Experimental results

formula & method & value [A] \\
\hline
CaFe(SiO3)2 (C2/c, powder, 1.4 K): Fe-Fe distance between neighbouring chains (antiparallel spins) in the antiferromagnetic state at 1.4 K; magnetic ordering shortens it, from 5.733 A near the Néel temperature & experiment & 5.716 \\
CaSi2 (P-3m1): Lattice constant c of trigonal CaSi2 compressed by an applied pressure of 15.0 GPa (pressure, not biaxial strain; absolute value, which shrinks as pressure rises) & experiment & 4.3951 \\
PbO (Pbcm, powder): In-plane lattice constant a of PbO in the tetragonal P4/nmm structure (litharge). The Pbcm form (massicot) has a = 5.893, b = 5.490 and c = 4.753 A & experiment & 3.975 \\
Cr (Im-3m, powder, 295 K): Cubic lattice constant of bcc Cr at room temperature under a hydrostatic pressure of 5.18 GPa (down from 2.886 A at zero pressure) & experiment & 2.862 \\
BaTiO3 (Pm-3m, 300 K): Zr-Ba neighbour distance (±0.006 Å) in cubic BaTi1-xZrxO3 with 35% of the Ti replaced by Zr; it grows with Zr content & experiment & 3.557 \\
MnO2 (Pnma, powder): Lattice constant b of MnO2 in the Pnnm (CaCl2-type) structure, measured under a pressure of 7.3 GPa; this phase forms from rutile-type MnO2 above about 0.3 GPa & experiment & 4.312 \\
CeO2 (Fm-3m, powder, 295 K): Mean Nd–O first-shell distance around Nd on the Ce site in CeO2 with 25 mol% Nd and compensating oxygen vacancies (longer than the mean Ce–O distance of 2.3568 Å in the same sample) & experiment & 2.478 \\
SiO2 (P3221): Lattice constant c of alpha-quartz under 61.4 kbar of hydrostatic compression; it shrinks from 5.4054 A at 1 atm & experiment & 5.2561 \\
Sn (I41/amd, 298 K): Lattice constant a of the beta-Sn-type Sn-Ge solid solution held at 9.9 GPa (not an ambient-pressure value), with about 44% of Sn replaced by Ge as estimated from Vegard's law. The alloy decomposes on release below 0.9 GPa & experiment & 5.28 \\
TaSi2 (P6422): Lattice constant c of right-handed P6222 TaSi2, the mirror image of P6422 (absolute value, not a difference); two left-handed P6422 crystals in the same study gave 6.5550 and 6.5672 A, so the change of hand shifts c by less than the scatter between crystals & experiment & 6.5604 \\
InTe (I4/mcm, powder, 80 K): Ga-Te nearest-neighbour bond length in In0.8Ga0.2Te at 80 K; Ga has four Te neighbours and sits on the tetrahedral In(1) (In3+) site, not the 10-fold In(2) (In+) site; the tetrahedral In-Te bond in pure InTe is 2.821 A & experiment & 2.643 \\
LaB6 (Pm-3m, 300 K): Cubic lattice constant under 34.2 GPa of pressure, down from 4.1581 A at ambient pressure & experiment & 3.9583 \\